Measured properties

LiF (Fm-3m, 295 K): Thermal conductivity at room temperature under a pressure of 36 GPa (uncertainty 5.2 W/(m K)), risen from 12.8 W/(m K) at zero pressure in the same experiment by measurement -> value 38.5 W/(m K)